The conduction band of GePb4Se5 lies approximately 0.35 eV above its valence band.

Tl2Hg3Se4 possesses a bandgap of 1.57 eV.